With a band gap of 2.24 eV, Bi4Cl3IO4 is a semiconductor. BiGaTeO6 has a band gap of about 3.49 eV. SrMnGe2O6 (Eg = 3.39 eV) is a wide-gap material. PbHfO3 is characterized by a band gap of 3.4 eV. Take the band gap of NdGaO3 to be approximately 3.8 eV. The valence and conduction bands of Dy4Ti(SeO)4 are separated by 0.31 eV.